formula & method & unit cell \\
\hline
YbNiSn (Pnma, powder) & experiment & a = 6.98 Å, b = 4.43 Å, c = 7.62 Å \\
ScRu1.96Si2.04 (Pbcm) & experiment & a = 7.62 Å, b = 7.31 Å, c = 5.21 Å \\
Ce2Pd2Pb (P4/mbm) & experiment & a = 7.91 Å, c = 3.87 Å \\
CH6NSnI3 (Pm-3m, film) & experiment & a = 6.25 Å \\